| Material | E_g (eV) |
|---|---|
| Ti3S | 0 |
| LaYbS3 | 1.6 |
| Ba4Ge3S9Cl2 | 2.91 |
| LaOBiS2 | 1.0 |
| HgTlS2 | 1.28 |
| Pb7S2Br10 | 2.0 |
| Cu2GeS0.6Se2.4 | 1.07 |
| KSbP2S6 | 2.9 |
| Pb7Sb8S19 | 1.4 |
| Ca2SnS4 | 2.32 |